{"formula": "ZnGeAs2 (I-42d): Composition, in mol% ZnGeAs2, at which ZnGeAs2 alloyed with InAs (In replacing Zn and Ge in equal amounts, not Ge alone) changes structure: solid solutions richer in ZnGeAs2 than this keep the chalcopyrite structure, and those with more InAs are cubic", "source": "measured", "value [mol% ZnGeAs2]": 80}